Bandgap
- Ca₅Ga₂Sb₆: 0.43 eV
- Pb0.4Ca0.3Sr0.3MoO4: 3.4 eV
- Ca₅Mg₄(VO₄)₆: 2.59 eV
- CsCdTmTe₃: 2.01 eV
- Cd: 0 eV
- CdYb₂S₄: 2.5 eV
- Pb0.9Cd0.1I2: 2.4 eV
- CdCl₂: 6.4 eV
- Cd0.95Be0.05Te: 1.64 eV
- CdF₂: 8.0 eV